Sr0.95Ti0.95Cu0.05O3
Band-gap energy: 3.27 eV

Cu3TbS3
Band-gap energy: 1.62 eV

Ag3CuS2
Band-gap energy: 1.05 eV

CuBr
Band-gap energy: 2.99 eV

YCuTe2
Band-gap energy: 0.6 eV

PrCu2Si2
Band-gap energy: 0 eV

Cu2O
Band-gap energy: 2.1 eV

Nb8Cu2O21
Band-gap energy: 1.65 eV

Cu2ZnSn0.3Ge0.7S4
Band-gap energy: 1.98 eV

Cu3PS3Se
Band-gap energy: 2.06 eV